| Crystal | Eg (eV) |
|---|---|
| Ti2CuS4 | 0 |
| Cu2BaSnSe3S | 1.55 |
| Cu2MnSnS4 | 1.59 |
| Cu3NbS3.2Se0.8 | 2.43 |
| LaOCuS | 3.1 |
| Sm2CuO4 | 1.2 |
| Cu0.9Ni0.1 | 0 |
| Ca3Cu2O4Cl2 | 1.4 |
| Ti0.99Cu0.01O2 | 3.08 |
| Cu3SbSe3 | 0.95 |